Measured properties

According to lab measurements, P (Cmce, roughly, to the rhombohedral A7 structure, at room temperature, by X-ray diffraction, on a powder) has a transition pressure of 5 GPa.
According to lab measurements, CoPS3 (C2/m, roughly, to a trigonal P-3 structure, at room temperature, by x-ray diffraction and Raman scattering, on a single crystal) has a transition pressure of 7 GPa.
According to lab measurements, Cd2Re2O7 (Fd-3m, to a rhombohedral phase, at room temperature) has a transition pressure of 14 GPa.
According to lab measurements, La3Ni2O7 (Cmcm, to the Fmmm structure, at room temperature, by synchrotron x-ray diffraction, on a polycrystal) has a transition pressure of 12.3 GPa.